formula & method & thermal conductivity [W/(m K)] \\
\hline
Mg3Bi2 (P-3m1, in the basal plane, subtracted, 295 K) & experiment & 1.59 \\
BaGa2GeSe6 (R3, along c, 298 K) & experiment & 0.76 \\